The band-gap energy is 8.2 eV for MgBr2, 1.4 eV for TbMn2O5, 3.5 eV for Mn4Ta2O9 and 1.2 eV for LiMn2O4.